Gd3Pd4 (R-3, powder) | measured | formation enthalpy -619.5 kJ/mol
YbSi1.74 (P6/mmm, 298 K) | measured | formation enthalpy -102.5 kJ/mol
CH4N2O (P-421m, 298.15 K) | measured | formation enthalpy -333.4 kJ/mol
OsS2 (Pa-3) | measured | formation enthalpy -147 kJ/mol
AlH3 (Fd-3m, by differential scanning calorimetry) | measured | formation enthalpy -7.99 kJ/mol
Ag3SbS3 (R3c, at 298 K, by electromotive force measurements) | measured | formation enthalpy -141 kJ/mol
FeI2 (P-3m1, at 298 K, by solution calorimetry) | measured | formation enthalpy -118 kJ/mol
FeI2 (P-3m1, powder, 298.15 K) | measured | formation enthalpy -118.1 kJ/mol
C5H4O2S (Pna21, 298.15 K) | measured | formation enthalpy -350.4 kJ/mol
HfGa3 (I4/mmm, 298 K) | measured | formation enthalpy -169.6 kJ/mol
FePt3 (Pm-3m) | measured | formation enthalpy -82.78 kJ/mol
Cd3Pr (Fm-3m, 298 K) | measured | formation enthalpy -155.2 kJ/mol
RbReO4 (I41/a) | measured | formation enthalpy -1103 kJ/mol
Na2UO4 (Pccn, at 298 K, by solution calorimetry) | measured | formation enthalpy -1880 kJ/mol
Ga3Co (P42/mnm, give or take 0.023, by high-temperature direct synthesis calorimetry) | measured | formation enthalpy -118 kJ/mol
BiI3 (R-3, 298.15 K) | measured | formation enthalpy -150.6 kJ/mol
Ag2Se (P212121, powder, 298.15 K) | measured | formation enthalpy -42.72 kJ/mol
GaPd2 (Pnma, give or take 0.021, by high-temperature direct synthesis calorimetry) | measured | formation enthalpy -193 kJ/mol
Gd2O3 (C2/m, powder, 298 K) | measured | formation enthalpy -1824 kJ/mol
Th3N4 (R-3m, 298 K) | measured | formation enthalpy -1290 kJ/mol
Ta2N (P-31m, 298.15 K) | measured | formation enthalpy -270.7 kJ/mol
CoAs2.92 (Im-3, 298.15 K) | measured | formation enthalpy -88.2 kJ/mol
CsH (Fm-3m, powder, 298.15 K) | measured | formation enthalpy -54.19 kJ/mol
YClO (P4/nmm, powder, 298 K) | measured | formation enthalpy -1020 kJ/mol
La2S3 (Pnma) | measured | formation enthalpy -1184 kJ/mol
UNi5 (F-43m, 295 K) | measured | formation enthalpy -237.2 kJ/mol
MnBi (P63/mmc, powder) | measured | formation enthalpy -19.61 kJ/mol
TbTe (Fm-3m, powder, 298 K) | measured | formation enthalpy -340 kJ/mol
CdAs2 (I4122, by electromotive force measurements) | measured | formation enthalpy -23.4 kJ/mol
U(BO3)2 (C2/c, 298.15 K) | measured | formation enthalpy -2543 kJ/mol
AgNO3 (Pbca, at 298 K) | measured | formation enthalpy -124 kJ/mol
Bi2Te3 (R-3m, powder, 298 K) | measured | formation enthalpy -79.21 kJ/mol